Values from experiment

[experimental] La5S4NO2 (C2/m): unit cell = a = 15.71 Å, b = 4.1 Å, c = 16.81 Å
[experimental] BaSn(PO4)2 (C2/m): unit cell = a = 8.21 Å, b = 5.25 Å, c = 7.89 Å
[experimental] BaBi2O6 (P-31m, powder): unit cell = a = 5.58 Å, c = 5.79 Å
[experimental] V0.65Mo0.35O2 (P42/mnm, 300 K): unit cell = a = 4.64 Å, c = 2.86 Å
[experimental] H5C6INCl (P212121, 90 K): unit cell = a = 5.63 Å, b = 8.79 Å, c = 14.92 Å, 13.2 Å³ per atom
[experimental] TlF3 (Pnma): unit cell = a = 5.81 Å, b = 6.97 Å, c = 4.84 Å, 12.2 Å³ per atom
[experimental] K2Mg0.5Zn2.5Se4 (P2/c, 296 K): unit cell = a = 7.46 Å, b = 5.97 Å, c = 11.35 Å
[experimental] K3TiO4F3 (Cmc21): unit cell = a = 9.31 Å, b = 8.3 Å, c = 8.88 Å, 15.6 Å³ per atom
[experimental] Al3Ni2 (P-3m1): unit cell = a = 4.04 Å, c = 4.9 Å
[experimental] Ho8CoIn3 (P63mc, powder): unit cell = a = 10.29 Å, c = 6.9 Å
[experimental] CH (C2/c, 120 K): unit cell = 8.7 Å³ per atom
[experimental] Mn4FeSi3 (P63/mcm, powder, 300 K): unit cell = a = 6.89 Å, c = 4.79 Å
[experimental] EuCdPd (Pnma): unit cell = a = 7.46 Å, b = 4.4 Å, c = 8.64 Å, 23.6 Å³ per atom
[experimental] Ba0.977Sr0.027V1.013Si1.985O7 (Cmcm): unit cell = a = 5.35 Å, b = 15.25 Å, c = 7.09 Å
[experimental] K5YNi2N12O24 (Pn-3): unit cell = a = 10.36 Å, 12.6 Å³ per atom
[experimental] Mg2CuV2O8 (P21/c): unit cell = b = 8.19 Å
[experimental] CsFe2Se3 (Cmcm, 4 K): unit cell = b = 11.6 Å
[experimental] Ho2In (P63/mmc): unit cell = a = 5.32 Å, c = 6.66 Å, 27.2 Å³ per atom
[experimental] Ba0.2Sr0.8TiO3 (Pm-3m, film): unit cell = a = 3.94 Å
[experimental] LiLaP4O12 (C2/c, 298 K): unit cell = 12.5 Å³ per atom
[experimental] ZrSi2Ni2 (I4/mmm): unit cell = a = 3.75 Å, c = 9.68 Å, 13.6 Å³ per atom
[experimental] Al2SiO5 (P-1, kyanite, 298 K): unit cell = b = 7.85 Å, c = 5.57 Å
[experimental] LaCu3(RuO3)4 (Im-3, powder, 175 K): unit cell = a = 7.48 Å
[experimental] CuNb3O8 (P21/c, powder): unit cell = b = 5.07 Å
[experimental] Na3AgS2 (Ibam): unit cell = a = 6.38 Å, b = 12.58 Å, c = 6.9 Å, 23.1 Å³ per atom
[experimental] Er2Si3Rh (P63/mmc): unit cell = a = 8.11 Å, c = 7.76 Å, 18.4 Å³ per atom
[experimental] HoClO (P4/nmm, powder): unit cell = a = 3.89 Å, c = 6.59 Å
[experimental] CeP3H8O7 (P-1): unit cell = 11.7 Å³ per atom
[experimental] MnO (R-3m, powder, 2 K): unit cell = a = 3.15 Å, c = 7.59 Å
[experimental] NaV3O8 (P21/m, powder): unit cell = b = 3.61 Å, c = 7.35 Å
[experimental] Zr2Co0.784Ni0.216 (I4/mcm, 303 K): unit cell = a = 6.38 Å, c = 5.43 Å
[experimental] NiH12N2O12 (P-1, 295 K): unit cell = 8.9 Å³ per atom